CeNi2Sn2 is metallic, so its band gap is 0 eV.

SnS0.1Se0.9 possesses a band gap of 0.86 eV.